BiPO4 (P21/c)
Bandgap: 3.85 eV

EuCo2P2
Bandgap: 0 eV

SrZn2P2
Bandgap: 1.7 eV

La(FeP)2
Bandgap: 0 eV

Li6PS5Cl
Bandgap: 3.88 eV

plutonium phosphide
Bandgap: 0 eV